Values from experiment

[measured] Cd(IO3)2 (P212121, 298 K): unit cell = b = 5.856 Å
[measured] CsTiAsO5 (Pna21, 297 K): unit cell = a = 13.489 Å, b = 6.864 Å, c = 10.691 Å, 15.47 Å³ per atom
[measured] NbCu3Se4 (P-43m, powder): unit cell = a = 5.654 Å
[measured] Cs3Mo2Cl9 (P63/mmc): unit cell = a = 7.325 Å, c = 17.513 Å, 29.07 Å³ per atom
[measured] Sn0.96Fe0.04O2 (P42/mnm): unit cell = a = 4.75 Å, c = 3.19 Å
[measured] FeMn1.6Co0.3O4 (Fd-3m): unit cell = a = 8.47 Å
[measured] C3H6O3N4 (Pnma, 173 K): unit cell = a = 9.115 Å, b = 6.141 Å, c = 10.967 Å, 9.59 Å³ per atom
[measured] TlCo2Se2 (I4/mmm): unit cell = c = 13.54 Å
[measured] H9C2N2Cl (P21/c, 193 K): unit cell = 9.59 Å³ per atom
[measured] EuAuIn2 (Cmcm): unit cell = a = 4.681 Å, b = 11.055 Å, c = 7.535 Å
[measured] Ca3TaGa3Si2O14 (P321, 293 K): unit cell = a = 8.108 Å, c = 4.985 Å
[measured] ZnGeAs2 (I-42d): unit cell = a = 5.671 Å, c = 11.153 Å
[measured] ZrP2H11C3NO9 (P21/c, 93 K): unit cell = 9.79 Å³ per atom
[measured] FeNiPt2 (P4/mmm, 61.6 nm): unit cell = c = 3.634 Å
[measured] Sm2VFeO6 (Pnma): unit cell = a = 5.6 Å, b = 7.697 Å, c = 5.398 Å
[measured] FeSe (P4/nmm, 293 K): unit cell = a = 3.772 Å, c = 5.522 Å, 19.65 Å³ per atom
[measured] Mo4.84Fe0.16Si3 (I4/mcm): unit cell = a = 9.642 Å, c = 4.902 Å
[measured] Ba2Y3Si2O8F5 (Pba2, 293 K): unit cell = a = 8.886 Å, b = 12.764 Å, c = 5.084 Å, 14.42 Å³ per atom
[measured] Ba5Ru2Cl2O9 (Pnma): unit cell = a = 15.31 Å, b = 5.945 Å, c = 14.197 Å, 17.95 Å³ per atom
[measured] Ta0.7Nb0.3C (Fm-3m): unit cell = a = 4.452 Å
[measured] Fe2P3(HO3)3 (P63/m): unit cell = a = 8.02 Å, c = 7.37 Å
[measured] YGa1.85Al0.15 (P6/mmm): unit cell = a = 4.211 Å, c = 4.094 Å
[measured] CeNiIn (P-62m): unit cell = a = 7.52 Å, c = 3.973 Å
[measured] Ag8SnSe6 (Pmn21): unit cell = a = 7.917 Å, b = 7.822 Å, c = 11.045 Å
[measured] GdH18C4N6Cl3O8 (C2/c, 293 K): unit cell = 10.83 Å³ per atom
[measured] Ir0.33Ru0.67 (P63/mmc): unit cell = a = 2.716 Å, c = 4.312 Å
[measured] Ti2P3H7NO13 (P213, 295 K): unit cell = a = 9.938 Å, 9.44 Å³ per atom
[measured] Cs2Cu3SnF12 (R-3m, powder, rhombohedral high-temperature phase, hexagonal setting, 200 K): unit cell = a = 7.128 Å, c = 20.291 Å
[measured] Sb (R-3m, powder, 298 K): unit cell = a = 4.31 Å, c = 11.279 Å
[measured] K2ScSi2O6F (P42/mnm, 293 K): unit cell = a = 8.978 Å, c = 8.261 Å, 13.87 Å³ per atom
[measured] Dy(CrGe)6 (P6/mmm): unit cell = a = 5.159 Å, c = 8.277 Å
[measured] LaScO3 (Pnma, 295 K): unit cell = a = 5.794 Å, b = 8.095 Å, c = 5.678 Å